Na₂Te₃Mo₃O₁₆ exhibits a band gap of around 2.95 eV.

CaMnBi₂ is a metal (E_g = 0 eV).